Y2C2Cl2 is metallic, so its band gap is 0 eV.

The band gap in C14H8S2 amounts to 3.25 eV.